- Si2N2O (Cmc21): Average volume compressibility, -(1/V) dV/dP, between ambient pressure and 23 kbar (positive means that the cell shrinks under pressure); uncertainty 4 in the same unit: value (lab-measured) 79 1e-5 1/kbar